YBO3 (C2/c, powder, monoclinic pseudo-vaterite) was studied experimentally, and its bulk modulus equals 164 GPa.
As measured, Na2CuF4 (P21/c, powder) is found to have a bulk modulus of 46.1 GPa.
As measured, Ti2O3 (Pnma, powder) is found to have a bulk modulus of 258.3 GPa.
Sb2S3 (Pnma, powder, 300 K) was studied experimentally, and its bulk modulus equals 27.2 GPa.
As measured, LaRu2P2 (I4/mmm, ThCr2Si2-type tetragonal (uncollapsed)) is found to have a bulk modulus of 105 GPa.
As measured, Be3Al1.96Cr0.04Si6O18 (P6/mcc, beryl, hexagonal, 300 K) is found to have a bulk modulus of 170 GPa.
As measured, WB (I41/amd, powder) is found to have a bulk modulus of 381 GPa.
V2PbO6 (Pnma, powder) was studied experimentally, and its bulk modulus equals 86.1 GPa.
As measured, LaAlO3 (R-3c, rhombohedral perovskite) is found to have a bulk modulus of 177 GPa.
CaSiO3 (P-1) was studied experimentally, and its bulk modulus equals 107 GPa.
Mg0.8Mn0.2Cr2O4 (Fd-3m) was studied experimentally, and its bulk modulus equals 187.8 GPa.
As measured, CsH (Fm-3m, powder) is found to have a bulk modulus of 8 GPa.
As measured, ScSb (Fm-3m, powder) is found to have a bulk modulus of 58 GPa.
As measured, ZnSe (F-43m) is found to have a bulk modulus of 62.4 GPa.
As measured, Ti(CoO2)2 (Fd-3m) is found to have a bulk modulus of 162 GPa.
As measured, Sm1.96Bi0.04Ir2O7 (Fd-3m, doped, cubic pyrochlore, 300 K) is found to have a bulk modulus of 214.7 GPa.
As measured, SiO2 (P42/mnm) is found to have a bulk modulus of 316.1 GPa.
As measured, EuCoGe3 (I4mm, powder, BaNiSn3-type tetragonal, 300 K) is found to have a bulk modulus of 75.6 GPa.
Mo3Sb5.5Te1.5 (Im-3m, cubic, 300 K) was studied experimentally, and its bulk modulus equals 110 GPa.
As measured, FeCr2O4 (Fd-3m, normal spinel) is found to have a bulk modulus of 184.8 GPa.
Fe3N (P6322, powder) was studied experimentally, and its bulk modulus equals 154 GPa.
Bi2SiO5 (Cc, powder, monoclinic ferroelectric, 300 K) was studied experimentally, and its bulk modulus equals 69 GPa.
Fe0.93O (Fm-3m, 300 K) was studied experimentally, and its bulk modulus equals 146 GPa.
As measured, LaAl3 (P63/mmc) is found to have a bulk modulus of 63 GPa.